Table 8. Gap of some solids
Material	Eg (eV)
Cd₂P₃I	1.74
AsI₃	2.08
Te₂I	0.69
VI₃	0.7